Band-gap energy
- AgCdAsS3: 2.2 eV
- Ag0.65Bi0.45I2: 1.5 eV